By experiment, one obtains for CaNdGa3O7 (P-421m, 295 K) an elastic constant C66 of 61 GPa.

Measurements on PbTiO3 (P4mm) yield an elastic constant C66 of 104 GPa.

By experiment, one obtains for InPS4 (I-4) an elastic constant C66 of 13.6 GPa.

By experiment, one obtains for TeO2 (P41212) an elastic constant C66 of 65.9 GPa.

Measurements on NaNO3 (R-3c) yield an elastic constant C66 of 17.9 GPa.

Measurements on TeO2 (P43212, 0 K) yield an elastic constant C66 of 72.9 GPa.

By experiment, one obtains for HgBr (I4/mmm) an elastic constant C66 of 11.2 GPa.

Measurements on SiO2 (P3221, 303 K) yield an elastic constant C66 of 39.95 GPa.

By experiment, one obtains for Mg2SiO4 (Pnma) an elastic constant C66 of 65.15 GPa.

By experiment, one obtains for NiF2 (P42/mnm, 300 K) an elastic constant C66 of 99.4 GPa.

Measurements on LuNi2B2C (I4/mmm, 77 K) yield an elastic constant C66 of 157.1 GPa.

Measurements on Gd2SiO5 (P21/c) yield an elastic constant C66 of 82.7 GPa.

By experiment, one obtains for MgSiO3 (Pnma, orthorhombic perovskite (Pbnm), (Pbnm setting, 300 K) an elastic constant C66 of 190 GPa.

Measurements on Ca3TaGa3(SiO7)2 (P321) yield an elastic constant C66 of 40.6 GPa.

By experiment, one obtains for MgSiO3 (Pbca) an elastic constant C66 of 79 GPa.

By experiment, one obtains for KNO3 (Pnma) an elastic constant C66 of 5.43 GPa.